Table 3. Bandgap of some solids
Material	$E_g$ (eV)
CaKFe4As4	0
K2SrTa2O7	3.8
KSr4B3O9	3.91
K4Hf3Se14	2.02
potassium graphite (KC8)	0
KPAuSe3	1.93